Some typical values of the bandgap are 3.42 eV for ZnAl2S4, 0.94 eV for Sn4Se3S, 0.64 eV for In6S7, 0.95 eV for PtS2, 0 eV for Nb2PdS5 and 2.05 eV for Cs(SbS2)2.